Reported measurements

Cu6As4S9 (P1, 298 K) was studied experimentally, and its formation enthalpy equals -435 kJ/mol.
As measured, VCl3 (R-3, 298 K) is found to have a formation enthalpy of -581 kJ/mol.
CuAu (P4/mmm, 320 K) was studied experimentally, and its formation enthalpy equals -18 kJ/mol.
As measured, Mg(OH)2 (P-3m1, 298.15 K) is found to have a formation enthalpy of -925 kJ/mol.
As measured, CaSO4 (Cmcm) is found to have a formation enthalpy of -1430 kJ/mol.
C4H10N2O4 (P212121) was studied experimentally, and its formation enthalpy equals -1090 kJ/mol.
As measured, CsBr (Pm-3m, 298.15 K) is found to have a formation enthalpy of -406 kJ/mol.
CaMg(SiO3)2 (C2/c, 298.15 K) was studied experimentally, and its formation enthalpy equals -3200 kJ/mol.
PNO (I-42d, 298 K) was studied experimentally, and its formation enthalpy equals -372 kJ/mol.
La5Pb4 (Pnma, give or take 0.022, at 300 K, by direct isoperibol calorimetry) was studied experimentally, and its formation enthalpy equals -622 kJ/mol.
As measured, Tb2SO2 (P-3m1, powder) is found to have a formation enthalpy of -1760 kJ/mol.
LaH2 (Fm-3m, roughly) was studied experimentally, and its formation enthalpy equals -208 kJ/mol.
As measured, MoO3 (Pnma, powder) is found to have a formation enthalpy of -744 kJ/mol.
As measured, Y2BaCuO5 (Pnma, orthorhombic Pnma, 298 K) is found to have a formation enthalpy of -2660 kJ/mol.
ThN (Fm-3m, 298.15 K) was studied experimentally, and its formation enthalpy equals -379 kJ/mol.
YBr3 (R-3, 298 K) was studied experimentally, and its formation enthalpy equals -846 kJ/mol.
NiI2 (R-3m, 298.15 K) was studied experimentally, and its formation enthalpy equals -96 kJ/mol.
As measured, NiSi2 (Fm-3m) is found to have a formation enthalpy of -88 kJ/mol.
Ag2O (Pn-3m, 298 K) was studied experimentally, and its formation enthalpy equals -31 kJ/mol.
C6H4S4 (P21/c) was studied experimentally, and its formation enthalpy equals 291 kJ/mol.
CrO2 (P42/mnm, 298 K) was studied experimentally, and its formation enthalpy equals -599 kJ/mol.
As measured, Ru3(CO)12 (P21/c, 298 K) is found to have a formation enthalpy of -1920 kJ/mol.
As measured, ScAu4 (I4/m) is found to have a formation enthalpy of -286 kJ/mol.
As measured, KBF4 (Pnma, 298.15 K) is found to have a formation enthalpy of -1880 kJ/mol.